It takes approximately 2.58 eV to lift an electron across the band gap of lithium iron(III) pyrophosphate (LiFeP2O7).

AsP is a narrow-gap material whose band gap is approximately 0.23 eV.

Cs5P5Se12's band gap is approximately 2.17 eV.

Te2P2O9 is a wide-gap material with a band gap of 4.3 eV.